Values from experiment

MnInGaTe4 (I-42m) by measurement -> melting point 1030 K